Energy gap
- strontium magnesium disilicate: 7.0 eV
- Mg3Al2Si3O12: 8.7 eV
- magnesium tin nitride (MgSnN2): 2.3 eV
- Zn0.95Mg0.05O: 3.26 eV
- CsMg0.25W1.75O6: 3.5 eV
- LiMgP: 2.43 eV
- LaMg0.6667Ta0.3333O3: 4.6 eV
- strontium magnesium tungstate (Sr2MgWO6): 3.6 eV
- MgZn2: 0 eV
- CaMg1.42Zn0.58N2: 2.8 eV